The valence and conduction bands of Sr2F2Bi0.667S2 are separated by approximately 1.85 eV.

How wide is the gap in SrTiN2? It's approximately 1.63 eV.

SrRu2As2 is a metallic conductor, and has no gap.

The gap of Sr0.93La0.07TiO3 (3.15 eV) is narrower than that of BaSr2Sc2Cu2S2O5 (3.21 eV).

The valence and conduction bands of Na2SrGeS4 are separated by 3.8 eV.

Sr3GeOSe4 is a wide-gap material with a gap of 3.52 eV.

What is the gap of SrNi2P2? It has none, as it is a metal.

SrP2's gap is 1.3 eV.

K2SrTa2O7 is a wide-gap material with a gap of 3.8 eV.